Experiments find that La2InCu2 (P4/mbm) has a unit cell of a = 7.808 Å, c = 4.001 Å. Experiments find that Li2MnO3 (C2/m) has a unit cell of a = 4.937 Å, b = 8.532 Å, c = 5.03 Å. Experiment gives BaCu2SiS4 (P3221) a unit cell of a = 6.144 Å, c = 15.354 Å. Experiments find that ZnFe1.98La0.02O4 (Fd-3m, doped, cubic spinel) has a unit cell of a = 8.437 Å. Experiments find that PH17C4N2O6 (P21/c, 293 K) has a unit cell of 8.10 Å³ per atom. Experiment gives Ni0.81Fe0.19O (Fm-3m, rock salt (NiO type)) a unit cell of a = 4.179 Å. Experiment gives Ba5In2Al2ZrO13 (P63/mmc, powder, hexagonal perovskite intergrowth, 300 K) a unit cell of a = 5.967 Å, c = 24.006 Å. Experiment gives Ag2HgI4 (I-4, powder, 298 K) a unit cell of a = 6.319 Å, c = 12.606 Å. Experiment gives Cs2NaFeCl6 (Fm-3m, powder) a unit cell of a = 10.333 Å. Experiment gives K2MoCl6 (Fm-3m, powder) a unit cell of a = 9.85 Å. Experiments find that LaBrO (P4/nmm) has a unit cell of a = 4.145 Å, c = 7.359 Å, 21.07 Å³ per atom. Experiment gives C2H5ON6 (Cc, 296 K) a unit cell of 9.52 Å³ per atom. Experiment gives CsB(CN)4 (I41/a) a unit cell of a = 7.3 Å. Experiments find that YLuCr2O8 (I41/amd) has a unit cell of a = 7.068 Å, c = 6.223 Å. Experiments find that NbCu3Te4 (P-43m, powder) has a unit cell of a = 5.922 Å. Experiment gives La2Zn6Ge3 (P-62m) a unit cell of a = 7.709 Å, c = 4.15 Å, 19.41 Å³ per atom.